Values from experiment

InP (F-43m, 77 K): Bowing parameter b of the direct gap of In1-xGaxP at 77 K, E0(x) = (1-x)E0(InP) + xE0(GaP) - b x(1-x); positive b means the gap rises with Ga less than linear interpolation gives | experimental | value 0.764 eV
Ag (Fm-3m): Formation energy of a single Ag vacancy in silver, from thermal-equilibrium vacancies (positive is the energy cost of creating one vacancy; uncertainty 0.02 eV) | experimental | value 1.16 eV
CuSbS2 (Pnma, nanostructure): Indirect band gap of thick CuSbS2 platelets, 25-50 nm thick (the gap itself, not a shift; platelets 1-5 nm thick give 1.44 eV) | experimental | value 1.51 eV
AlSb (F-43m): Hydrostatic deformation potential dE/dlnV of the lowest direct gap of AlSb (not the fundamental indirect gap) at room temperature, ±1.2 eV, taken from the hydrostatic part of the shift under [110] uniaxial compression; negative means the direct gap widens as the volume shrinks | experimental | value -5.9 eV
GaN (P63mc): Activation energy for dilute Be in GaN to leave its Ga site, giving interstitial Be and a Ga vacancy, estimated (+-0.5 eV) from the rise in Ga vacancies on annealing near 900 degC | experimental | value 3.5 eV
In2Se3 (P61, film, 11 K): Energy of the photoluminescence peak at 11 K, assigned as likely band-edge emission, in gamma-In2Se3 doped with 1% Zn. This is an absolute energy, not a shift; the authors find it consistent with the 2.14 eV cathodoluminescence reported earlier at 5 K for epitaxial In2Se3 films. The Zn site was not determined | experimental | value 2.11 eV
Ga2O3 (C2/m, film): Net widening of the optical gap (valence band maximum to Fermi level; conduction band filling minus gap narrowing) of beta-Ga2O3 with 1% of Ga replaced by Si (nominal; 2.6e20 electrons per cm3), relative to a film with 0.01% Si; positive means wider | experimental | value 0.2 eV
Al2GaN3 (P63mc, film, 300 K): Photon energy of the room-temperature luminescence peak assigned to an electron falling from a shallow donor to the isolated, triply negative cation (Al/Ga) vacancy in Si-doped Al0.66Ga0.34N, whose band-edge emission lies at 5.10 eV. It is an optical transition energy, not a formation energy | experimental | value 2.84 eV